Laboratory data

## Ba0.8K0.2Fe2As2 (Fmmm, 1.7 K)
Measured results
unit cell: a = 5.58 Å, b = 5.55 Å, c = 13.07 Å

## Zn0.98Cu0.02Ga2O4 (Fd-3m)
Measured results
unit cell: a = 8.33 Å

## La2Au2Cd (P4/mbm, powder, tetragonal Mo2FeB2 type)
Measured results
unit cell: a = 8.09 Å, c = 4 Å

## ErGa2 (P6/mmm)
Measured results
unit cell: a = 4.18 Å, c = 4.02 Å, 20.3 Å³ per atom